| Compound | Band gap (eV) |
|---|---|
| KBiO3 | 2.04 |
| Bi2TeO5 | 3.21 |